| Compound | Forbidden gap (eV) |
|---|---|
| LaS0.513Se0.487F | 2.35 |
| MnF₂ | 9.0 |
| SrFBiS₂ | 1.07 |
| RbPbCO₃F | 4.1 |
| InF₃ | 8.2 |
| NdSF | 2.6 |